FeGa2.724Al0.276 has a 0.42 eV band gap.

Ga2SeTe2 is a semiconductor whose band gap is approximately 1.27 eV.